Researchers measured Tm4CdPd (F-43m, powder) and found that its unit cell is a = 13.48 Å.
Researchers measured EuGa2 (Imma) and found that its unit cell is a = 4.64 Å, b = 7.61 Å, c = 7.62 Å, 22.4 Å³ per atom.
When H6C5Br2N2 (Cmce, 293 K) is measured, the unit cell is a = 6.92 Å, b = 11.62 Å, c = 19.41 Å, 13.0 Å³ per atom.
When KNaH6C6O7 (P-1) is measured, the unit cell is 10.7 Å³ per atom.